[measured] Zr (P63/mmc): Enthalpy of solution of interstitial H in hcp (alpha) Zr, per H atom, relative to half an H2 gas molecule (negative means exothermic): value = -0.513 eV
[measured] WO3 (P21/c): Experimental band gap quoted for room-temperature monoclinic WO3 (P21/n), the reference for 1.75 eV in the high-temperature tetragonal phase: value = 2.6 eV
[measured] Au (Fm-3m): Depth below the Fermi level of the peak of the Fe 3d virtual bound state, attributed to minority-spin states, in Au with 10 at.% Fe (positive = below the Fermi level): value = 0.7 eV
[measured] InAs0.35P0.65 (P63mc, nanostructure, wurtzite, 4 K): band gap deformation potential for predominantly uniaxial strain along [0001], slope of PL energy versus axial strain: value = -8.8 eV
[measured] ZnSe (F-43m, film): Photon energy of the bound-exciton emission line that appears when carbon is incorporated in epitaxial ZnSe and dominates its near-band-edge low-temperature photoluminescence (an absolute line position, not a gap shift; carbon's lattice site and amount are not given): value = 2.792 eV
[measured] CdS (Fm-3m): Indirect band gap of rock-salt CdS under hydrostatic pressure, in the range just above its formation at about 28 kbar, where the gap barely changes with pressure up to about 60 kbar (the gap itself, not a shift): value = 1.7 eV
[measured] Ga2O3 (C2/m): Height of the Ni acceptor level (0/-) above the valence band maximum in Ni-doped beta-Ga2O3 (dilute Ni on the octahedral Ga site; zero-phonon, thermal ionisation level): value = 1.9 eV
[measured] GaSe (P63/mmc): Deeper of two acceptor levels in Zn-doped p-type GaSe (0.005 to 0.5 at.% Zn in the melt), as height above the valence band top; tied to a 1.27 eV emission band that grows with Zn content: value = 0.3 eV
[measured] LiInSe2 (Pna21): Hole-trap level above the valence-band maximum (Ev + 0.64 ± 0.10 eV) in a neutron-irradiated crystal, tentatively assigned to the (−/2−) acceptor transition of the Li-on-In antisite: value = 0.64 eV
[measured] NiO (R-3m, film): Optical band gap of N-doped NiO grown at 100 °C, down from 3.53 eV in undoped NiO grown at room temperature; surface N is 2.71% by XPS, against 2.17% adsorbed on the undoped film: value = 3.45 eV
[measured] Ca2N (R-3m): Work function of Ca2N by photoemission, which depends on surface orientation: the lower of the two measured values, the higher being 3.5 eV: value = 2.6 eV
[measured] Si (Fd-3m, film): Band gap of a strain-symmetrized Si5/Ge5 superlattice (5 planes of Si then 5 of Ge, n = 5); the gap falls as n rises from 4 to 6: value = 0.76 eV
[measured] YVO4 (I41/amd, 295 K): Optical absorption edge of YVO4 just after the zircon (I41/amd) to scheelite (I41/a) transition near 7.5 GPa, down from 3.87 eV in the zircon type: value = 2.77 eV
[measured] SiC (R3m, 15-layer polytype): Excitonic gap of wurtzite 2H-SiC (P63mc), against 2.9863 eV for rhombohedral 15R-SiC (R3m) from a separate study in the same compilation: the gap is about 0.34 eV wider in wurtzite. The value is the 2H gap itself, not the difference: value = 3.33 eV
[measured] GaN (P63mc, film, 5 K): Photoluminescence peak energy (absolute, not a shift) of a nonpolar (11-20) GaN/AlN superlattice with 3.1 nm GaN wells and 3.6 nm AlN barriers; above the bulk GaN gap: value = 3.7 eV
[measured] Si (Fd-3m): Height of the gold donor level (+/0) above the valence band edge in Au-doped Si: value = 0.35 eV